Reported measurements

formula, source, unit cell
"SnCSNCl (P-1, 100 K)", experimental, "a = 4.592 Å, b = 5.702 Å, c = 8.408 Å"
CrC6O6 (Pnma), experimental, "a = 11.769 Å, b = 11.092 Å, c = 6.332 Å, 15.90 Å³ per atom"
"C3H7O5N (P-1, 93 K)", experimental, 8.50 Å³ per atom
La3Ga2Ni4 (C2/m), experimental, 19.89 Å³ per atom